composition, source, magnetic order
BaMoO3 (Pm-3m), experimental, none
"EuF2 (Fm-3m, by Mössbauer spectroscopy, at low temperature)", experimental, antiferromagnetic
"TbH2 (Fm-3m, down to 4 K)", experimental, antiferromagnetic
"UPd2Al3 (P6/mmm, at low temperature)", experimental, antiferromagnetic
"C2CoHo (Amm2, of the Ho moments, for Ho)", experimental, ferromagnetic
"Br2CoO3Sb2 (P-1, by magnetic susceptibility, at low temperature)", experimental, antiferromagnetic
"YbVO3 (Pnma, of the V moments, in a G-type pattern, at 1.5 K, by neutron diffraction, on a polycrystal, for V)", experimental, antiferromagnetic
"YbCl3 (C2/m, monoclinic layered honeycomb)", experimental, antiferromagnetic
"YbMn2Si2 (I4/mmm, of the Mn moments, for Mn)", experimental, antiferromagnetic
"ErAl2 (Fd-3m, by neutron diffraction, on a powder, at low temperature)", experimental, ferromagnetic
"NdNi4Si (Cmmm, of the Nd moments, at 1.5 K, by neutron diffraction, on a powder, for Nd)", experimental, ferromagnetic
"Be13Dy (Fm-3c, helical, with k = (0, 0, 1/3))", experimental, antiferromagnetic